The band gap of PtAs₂ is approximately 0.5 eV. What is the band gap of As₄U₃? It has none, as it is a metal. The conduction band of As0.19P0.81 lies 0.2 eV above its valence band. SrPd₂As₂ is metallic, so its band gap is 0 eV.